| Crystal | Energy gap (eV) |
|---|---|
| K2SnAs2S6 | 1.89 |
| SrZnSnSe4 | 2.14 |
| stannic sulfide (SnS2) | 2.2 |
| Ba2SnSe3F2 | 2.49 |
| SnP2S6 | 2.3 |
| cesium trichlorostannate (CsSnCl3) | 2.8 |